The band gap of ScGe2 is 0 eV, as it is metallic. ScNiSb has a band gap of 0.38 eV.